Sb2Se1.5Te1.5
Band gap: 0.09 eV

Ca5Ga2Sb6
Band gap: 0.43 eV

Cs3Bi0.8Sb1.2Br9
Band gap: 2.45 eV

Gd2InSbO7
Band gap: 2.9 eV